| Compound | Eg (eV) |
|---|---|
| Cs3Cu2I5 | 3.8 |
| Bi4Br3IO4 | 2.02 |
| chromium triiodide | 1.2 |
| lanthanum oxide iodide | 4.82 |
| Bi4O5I2 | 2.18 |
| BiOIO3 | 3.2 |
| La2IOs2 | 0 |
| CsAu(IO3)4 | 2.6 |
| caesium triiodide (CsI3) | 1.79 |
| mercurous iodide (HgI) | 2.37 |